The forbidden gap is 1.26 eV for Eu4O4Se3, 1.36 eV for Cu2.07Zn1.06Ge0.86Si0.10Se4, 0.29 eV for Cu2.95SbSe4, 1.47 eV for Cu2.03Zn1.04Ge0.66Si0.31Se4, 0.6 eV for CeSbSe2O and 1.7 eV for Gd2SnSe5.